Reported measurements

compound, source, mean speed of sound [km/s]
CaMgSi2O6 (C2/c), measured, 4.989
"Zr (P63/mmc, polycrystal, 298 K)", measured, 2.692
"Cu2CoSnS4 (I-42m, polycrystal, 97% dense)", measured, 2.562
PbSe (Fm-3m), measured, 1.963
"TeO2 (P41212, 303 K)", measured, 1.907
"FeSb2 (Pnnm, powder, 50 K)", measured, 3.05
"PbTe (Fm-3m, polycrystal, 295 K)", measured, 1.814
"CuInTe2 (I-42d, polycrystal, 295 K)", measured, 2.072